Reported measurements

By experiment, one obtains for Ba2YRuO6 (Fm-3m, at 1.8 K, by polarised neutron scattering, on a powder, for Ru) an ordered moment of 2.05 μB.
By experiment, one obtains for MgV2O4 (Fd-3m, the component along c, at a low temperature, by neutron diffraction, on a single crystal, for V) an ordered moment of 0.47 μB.
By experiment, one obtains for TbCoO3 (Pnma, give or take 0.2, at 0.25 K, by neutron diffraction, on a powder, for Tb) an ordered moment of 8.3 μB.
Measurements on EuCu2Si0.8Ge1.2 (I4/mmm, for Eu, 5 K) yield an ordered moment of 5.3 μB.
By experiment, one obtains for CeRh0.6Co0.4In5 (P4/mmm, for Ce) an ordered moment of 0.31 μB.
Measurements on RbMnPO4 (P21, powder, for Mn, 2 K) yield an ordered moment of 4.21 μB.
By experiment, one obtains for NdSb (Fm-3m, antiferromagnetic phase of rock salt structure, for Nd) an ordered moment of 2.9 μB.
By experiment, one obtains for Cs2Cu3SnF12 (P21/c, powder, monoclinic low-temperature phase, for Cu, 10 K) an ordered moment of 0.52 μB.
Measurements on Ni(AsO3)2 (P-31m, powder, for Ni) yield an ordered moment of 2.11 μB.
By experiment, one obtains for NdCuSn (P63mc, the largest moment in a sine-wave modulation, at a low temperature, by neutron diffraction, on a powder, for Nd) an ordered moment of 2.2 μB.
Measurements on UIrGe (Pnma, for U) yield an ordered moment of 0.36 μB.
Measurements on Pr2Ru2O7 (Fd-3m, at 1.5 K, by neutron diffraction, on a powder, for Ru) yield an ordered moment of 1.48 μB.